Li2HgGeSe4 has a bandgap of around 2.27 eV. For LiGe2N3, $E_g$ = 4.16 eV. Going from lithium iodate (LiIO3) to lithium gallate (LiGaO2), the bandgap rises from 4.37 eV to 5.6 eV. Lithium ditungstate (Li2W2O7) is a wide-gap material whose bandgap is 4.03 eV. For LiCu3TiS4, the bandgap is approximately 2.23 eV.